Reported measurements

- YTaO4 (P2/c, powder): Room-temperature molar volume of YTaO4 in the fergusonite M phase (C2/c type, given as I2 in the source), about 0.3% smaller than the 44.20 cm3/mol of the P2/c M' phase made by the same route: value (experimental) 44.08 cm3/mol